It takes 5.53 eV to lift an electron across the band gap of LuGG (Lu₃Ga₅O₁₂).

It takes approximately 2.17 eV to lift an electron across the band gap of CsGaSe₃.

PbGa₂GeS₆ possesses a band gap of about 2.37 eV.

Gd₃Sc₂Ga₃O₁₂ possesses a band gap of 6.4 eV.

GaTe0.6Se0.4 has a band gap of 1.78 eV.

With a band gap of 4.75 eV, Zn0.5Mg0.5Ga2O4 is a wide-gap material.

For Zn₃Ga₂Te₆, $E_g$ = 1.53 eV.

Another example is Ga0.999Eu0.001N, with a band gap of 3.39 eV.

Strontium gallium sulfide (SrGa₂S₄) is a wide-gap material. Its band gap is approximately 4.4 eV.

Cu₂Ga₄Te₇ is a semiconductor with a band gap of around 1.04 eV.